| Material | E_g (eV) |
|---|---|
| lanthanum aluminum germanide | 0 |
| LaGdCuO4 | 1.8 |